Ag2BaGeS4's energy gap is about 2.12 eV.

GeRh is metallic, so its energy gap is 0 eV.

How wide is the energy gap in Tl2GeS3? It's 2.3 eV.

What is the energy gap of Y3Pt4Ge13? It has none, as it is a metal.

K4GeP4S12 is characterized by an energy gap of 3.0 eV.

YFe2Ge2 is a metal, with no energy gap.